Table 8. Bandgap of some solids
Material	Eg (eV)
LiEuAsS3	2.0
KCo2As2	0
UAs	0
InAs0.76P0.24	0.61
As0.7P0.3	0.28
CrAsRh	0